| Material | Band-gap energy (eV) |
|---|---|
| YVSe₂O₈ | 2.7 |
| YCrB₄ | 0.2 |
| yttrium mononitride (YN) | 1.5 |
| CsYSiS₄ | 3.8 |
| YLF | 10.3 |
| YIG (Y₃Fe₅O₁₂) | 2.8 |